Reported measurements

ErHTe (P-6m2) by measurement -> unit cell c = 4.107 Å
C6H4FN (P21/c, 100 K) by measurement -> unit cell 9.99 Å³ per atom
Cu2CdGe0.25Sn0.75Se4 (I-42m, 295 K) by measurement -> unit cell a = 5.804 Å, c = 11.316 Å
SrOs4Sb12 (Im-3, powder) by measurement -> unit cell a = 9.331 Å
Ti0.8Nb0.2 (Cmcm) by measurement -> unit cell a = 3.16 Å, b = 4.85 Å, c = 4.65 Å
Gd3CoNi (C2/m, powder) by measurement -> unit cell a = 13.4 Å, b = 3.81 Å, c = 9.537 Å
Te2SO7 (Pmn21) by measurement -> unit cell a = 8.88 Å, b = 6.937 Å, c = 4.654 Å
Ti1.5V1.5AlC2 (P63/mmc) by measurement -> unit cell a = 2.999 Å, c = 18.149 Å
NaMnF4 (P21/c) by measurement -> unit cell 12.81 Å³ per atom
Co2Ge3Te3 (R-3, powder, 295 K) by measurement -> unit cell a = 12.332 Å, c = 15.107 Å
Na3AsSe3 (P213) by measurement -> unit cell a = 8.925 Å
Zr3.2Sn0.8 (Pm-3n) by measurement -> unit cell a = 5.65 Å
Nb0.91Ni0.09B2 (P6/mmm) by measurement -> unit cell a = 3.087 Å, c = 3.223 Å
KAlF4 (P4/mbm) by measurement -> unit cell a = 5.043 Å, c = 6.164 Å, 13.06 Å³ per atom
C2H3 (P-1, 133 K) by measurement -> unit cell 7.44 Å³ per atom
GdCo3.5Ni1.5 (P6/mmm) by measurement -> unit cell a = 4.957 Å, c = 3.979 Å
Dy2Pd2Pb (P4/mbm) by measurement -> unit cell a = 7.75 Å, c = 3.657 Å, 21.96 Å³ per atom
Ca3Ge0.5Si0.5O (Imma) by measurement -> unit cell a = 6.68 Å, b = 9.44 Å, c = 6.68 Å
BaCdS2 (Pnma) by measurement -> unit cell a = 7.278 Å, b = 4.167 Å, c = 13.919 Å, 26.38 Å³ per atom
AuSe (C2/m, powder) by measurement -> unit cell c = 6.266 Å
Sr2B2O5 (P21/c, 295 K) by measurement -> unit cell 13.66 Å³ per atom
GaPH6C2NO4F (P-1, 293 K) by measurement -> unit cell 8.72 Å³ per atom
FeH9C2SN3ClO3 (P-1, 153 K) by measurement -> unit cell 11.19 Å³ per atom
Mn3Ag2P4O14 (P-1) by measurement -> unit cell 12.12 Å³ per atom